The band gap in V₂PbO₆ amounts to approximately 2.6 eV. V₃Ge₂ is metallic, so its band gap is 0 eV. KV₃Sb₅ is a metal, with no band gap. ScV0.1P0.9O4 is a wide-gap material whose band gap is 4.24 eV.